Take the band gap of CuGaSe0.75Te1.25 to be 1.44 eV. For dithallium tritelluride, Eg = 0.7 eV. For ThTeO, Eg = 1.45 eV. What is the band gap of Tc3Mo? It has none, as it is a metal. ThTc2 is a metallic conductor, and has no band gap. Technetium is a metal, with no band gap. ScTc2 has no band gap: it is a metal. TbMn2O5 (Eg = 1.4 eV) is a semiconductor. Take the band gap of terbium(IV) oxide (TbO2) to be 2.0 eV. CsCdTbSe3's band gap is 2.67 eV.